Measured properties

composition, source, value [K/GPa]
"TiCoO3 (R-3, along c): Rise of the antiferromagnetic Néel temperature (37 K) per GPa of uniaxial compression along the c axis, dTN/dp_c, in the zero-pressure limit; positive means compression raises TN. Obtained from measured thermal expansion and specific heat through the Ehrenfest relation, not under applied stress", experimental, 2.1